ZrNiSn exhibits a band gap of around 0.46 eV.

Take the band gap of ZnO to be 3.35 eV.

With a band gap of 1.78 eV, Cu1.95Zn1.00Ge0.37Si0.64Se4 is a semiconductor.

What is the band gap of Zn₅In₂S₈? It is about 2.84 eV.

It takes approximately 3.64 eV to lift an electron across the band gap of Zn0.59Be0.41Se.

The band gap in CsZnDyTe₃ amounts to 2.12 eV.